It takes around 4.35 eV to lift an electron across the bandgap of Si3(BiO3)4. YFe2SiC has a bandgap of 0 eV. It is a metal. Zirconium disilicide is a metal ($E_g$ = 0 eV). Potassium fluorosilicate (K2SiF6) possesses a bandgap of 9.6 eV.